For LaRhSb, the band gap is zero.

The accepted value for the band gap of Ga0.2In0.8Sb is about 0.23 eV.

The accepted value for the band gap of Ba2AlSbS5 is about 2.57 eV.

Cs3Bi0.96Sb1.04Br9 is a semiconductor with a band gap of 2.47 eV.

Another example is Pb5Sb8S17, with a band gap of around 1.5 eV.

Tb4GaSbS9 is known to have a band gap of approximately 2.44 eV.

Antimony tritelluride exhibits a band gap of 0.3 eV.

For HoNiSb, E_g = 0.15 eV.

PrOs4Sb12 has a band gap of 0 eV. It is a metal.

Take the band gap of Al0.8Ga0.2Sb to be 1.49 eV.